Cd0.9482Zn0.0518Te is a semiconductor whose band gap is about 1.54 eV. Cu2CdGeS4 possesses a band gap of about 2.05 eV. CdMoTeO6 is a wide-gap material with a band gap of 3.59 eV. The band gap of ZnCd2Se3 is 1.99 eV. The band gap of CaO is 7.0 eV. For Ca2Os2O7, the band gap is 0.24 eV.